| Compound | E_g (eV) |
|---|---|
| tungsten hemiboride | 0 |
| Gd₃WO₆Cl₃ | 3.65 |
| Nd₃WO₆Cl₃ | 3.66 |
| CsNbWO₆ | 3.5 |